| Material | Eg (eV) |
|---|---|
| Ca2CdP2 | 1.98 |
| iron diphosphide (FeP2) | 0.37 |
| LaZn3P3 | 0.4 |
| MoNiP | 0 |
| trizinc diphosphide | 1.5 |
| GaP0.2As0.8 | 1.65 |